For LiLu(MoO4)2, $E_g$ = 3.58 eV.

The energy gap of RhMo is 0 eV, as it is metallic.

For NaBiMo1.5W0.5O8, $E_g$ = 3.13 eV.

MoWC2 is metallic, so its energy gap is 0 eV.

How wide is the energy gap in molybdenum(IV) selenide (MoSe2)? It's approximately 1.1 eV.

Ni4Mo has no energy gap: it is a metal.